| Material | Energy gap (eV) |
|---|---|
| Zn0.95Mg0.05O | 3.26 |
| Ca2MgSi2O7 | 7.0 |
| YOs3B2 | 0 |
| CeOs4P12 | 0.3 |
| Os2Sc | 0 |
| Os2Si3 | 2.3 |
| OsZrP | 0 |
| OsAsS | 1.3 |
| NaOsO3 | 0.1 |
| W3Os | 0 |